Measured properties

## SiAg2H6C4N2F6 (P21/c, 200 K)
Measured results
unit cell: 12.2 Å³ per atom

## HfC0.87 (Fm-3m)
Measured results
unit cell: a = 4.64 Å

## PrSn3 (Pm-3m)
Measured results
unit cell: a = 4.72 Å, 26.4 Å³ per atom

## Al4Bi2O9 (Pbam)
Measured results
unit cell: a = 7.71 Å, b = 8.11 Å, c = 5.69 Å, 11.9 Å³ per atom

## PbWO4 (I41/a)
Measured results
unit cell: a = 5.46 Å, c = 12.02 Å, 14.9 Å³ per atom

## LiPd2Sn (Fm-3m, powder, Heusler L21, 300 K)
Measured results
unit cell: a = 6.26 Å

## Rb2VAgSe4 (Fddd)
Measured results
unit cell: a = 6 Å, b = 13.7 Å, c = 23.93 Å, 30.7 Å³ per atom

## KHoS2 (R-3m)
Measured results
unit cell: c = 21.88 Å

## Nb3Rh0.95Pd0.05 (Pm-3n)
Measured results
unit cell: a = 5.13 Å

## AgO (C2/c)
Measured results
unit cell: 13.3 Å³ per atom

## Pr2Co2AlC (Immm)
Measured results
unit cell: a = 4.13 Å, b = 6.12 Å, c = 8.84 Å

## C6H8Cl2N2Pt (P2/c, 296 K)
Measured results
unit cell: a = 7.09 Å, b = 10.45 Å, c = 6.69 Å